E_g(TlSbS2) = 1.56 eV.

What is the band gap of Ge38Sb8I8? It is 1.16 eV.

Sb4Br2O5 has a band gap of 3.4 eV.

PdSb has no band gap: it is a metal.

Sr(SbO3)2 has a 5.0 eV band gap.

E_g(Cu3SbSe3) = 0.95 eV.

Going from DyNiSb to Bi1.5Sb0.5Te1.7Se1.3, the band gap rises from 0.13 eV to 0.24 eV.

Rb3Sb exhibits a band gap of approximately 1.0 eV.

It takes around 0.38 eV to lift an electron across the band gap of ScNiSb.